Reported measurements

According to lab measurements, Ru (P63/mmc, film, Fuchs) has a product of resistivity and mean free path of 5.06 10⁻¹⁶ Ω m².